compound & method & value [A per Sb atom per formula unit] \\
\hline
Ag3SbS3 (R3c): Slope of the hexagonal lattice constant c with Sb content y in Ag3(As1-ySby)S3, per Sb atom per formula unit, from a linear fit across the series; positive means c grows with Sb, so replacing Sb by As shrinks c very slightly & experiment & 0.0059 \\
Ag3SbS3 (R3c): Slope of the hexagonal lattice constant a with Sb content y in Ag3(As1-ySby)S3, per Sb atom per formula unit, from a linear fit across the series; positive means a grows with Sb, so replacing Sb by As shrinks a & experiment & 0.2019 \\
Ag3AsS3 (R3c): Slope da/dx of the hexagonal lattice constant a with Sb fraction x in Ag3As(1-x)Sb(x)S3, from a linear fit across the series (positive: a grows as Sb replaces As; a = 10.8433 A at x = 0) & experiment & 0.2019 \\